Al1.04In0.96P2 has a wider bandgap (2.3 eV) than indium(III) telluride (1.0 eV).

Eu3In2P4's bandgap is around 0.5 eV.

BiI0.3Br0.7 is characterized by a bandgap of 0.2 eV.

Bi4Br3IO4 has a 2.02 eV bandgap.

BaNbO(IO3)5 is characterized by a bandgap of approximately 3.64 eV.